| Material | E_g (eV) |
|---|---|
| osmium sesquisilicide | 2.3 |
| Fe3Si5Y2 | 0 |
| silicon monoarsenide | 1.45 |
| trimanganese silicide (Mn3Si) | 0 |